The band gap of SbF3 is 4.3 eV.

Sb5O7I is a wide-gap material whose band gap is approximately 3.3 eV.